Energy gap
- Pb0.975Na0.025Se0.5S0.25Te0.25: 0.28 eV
- tantalum ditelluride (TaTe2): 0 eV
- Hg3Te2I2: 1.93 eV
- ruthenium ditelluride: 0.25 eV
- K2ZnTe2: 3.0 eV
- CuTeCl: 1.4 eV